Cadmium metatitanate (CdTiO3) has a band gap of about 2.8 eV.

$E_g$(ZnBi12O20) = 2.69 eV.

For LiNb0.75Ta0.25O3, the band gap is 4.1 eV.

How wide is the band gap in Sr2MnGe2O7? It's 3.5 eV.

With a band gap of about 3.97 eV, Sr0.98Ba0.02SnO3 is a wide-gap material.

For chromium orthoniobate (CrNbO4), the band gap is 2.39 eV.

Gadolinium orthosilicate (Gd2SiO5)'s band gap is approximately 5.95 eV.

The band gap of La3Ni4P4O2 is 0 eV, as it is metallic.

With a band gap of 1.6 eV, KBiFe2O5 is a semiconductor.

The band gap in Bi2O3 (α) amounts to 2.85 eV.